UIr3B2
Band gap: 0 eV

ZrIrSb
Band gap: 1.9 eV

Ir2La
Band gap: 0 eV

potassium chloride
Band gap: 8.5 eV

Hg4K
Band gap: 0 eV

K2HC3N3O3
Band gap: 4.94 eV

KCu4S2Te
Band gap: 0 eV

K2ZnS2
Band gap: 3.9 eV

K10Zn4Ge4S17
Band gap: 3.34 eV

K2Sn2S5
Band gap: 2.36 eV